| Compound | Energy gap (eV) |
|---|---|
| B4.3C | 2.09 |
| BiB2O4F | 4.43 |
| diboron trisulfide (B2S3) | 3.7 |
| LuB2Ru3 | 0 |
| dichromium boride (Cr2B) | 0 |
| KZn2BO3Cl2 | 6.39 |
| boron thiophosphate (BPS4) | 3.3 |
| calcium hexaboride (CaB6) | 1.0 |
| Ru7B3 | 0 |
| BTa2 | 0 |